Table 4. Band gap of some solids
Material	Eg (eV)
KEuSiS₄	1.72
OsSi	0.34
Si0.096Ge0.882Sn0.022	0.74
Si₄P₄Ru	1.9